La(CoB)₂ has a band gap of 0 eV. It is a metal.

The band gap of LaNiAsO is 0 eV, as it is metallic.

It takes around 1.07 eV to lift an electron across the band gap of LaOMnAs.

LaRu₄As₁₂ is a metallic conductor, and has no band gap.

Rh₃La₇ is a metallic conductor, and has no band gap.

GaLa₃ is a metallic conductor, and has no band gap.